Experimental results

AlHO2 (Pnma, powder, 298 K): Experimental Gibbs energy of diaspore (Pnma) minus that of boehmite (layered gamma-AlOOH) at 298 K, per two AlOOH; smallest in magnitude of the published values, which span -15.5 to -6.7 with error bars of 5 to 13 (negative means diaspore is more stable) by measurement -> value -6.7 kJ/mol per Al2O3 unit (two AlOOH)